CrPS4 (C2/m, powder) | measured | unit cell a = 10.857 Å, b = 7.248 Å, c = 6.142 Å
Ce2Si3Rh (P63/mmc) | measured | unit cell a = 8.21 Å, c = 8.41 Å